Cu2ZnSn0.3Ge0.7S4 has a 1.98 eV band gap. With a band gap of 0.75 eV, Mg2Ge0.4Si0.6 is a semiconductor. It takes around 2.0 eV to lift an electron across the band gap of Eu3Ag2Ge2Se8. Cu1.97Zn0.98Ge0.09Si0.93Se4 is a semiconductor with a band gap of approximately 2.04 eV.